Some typical values of the band gap are 8.5 eV for KCl, 3.35 eV for CoCl₂, 3.88 eV for CsPb2Cl0.93Br4.07 and 1.65 eV for Ba₃FeS₄Cl.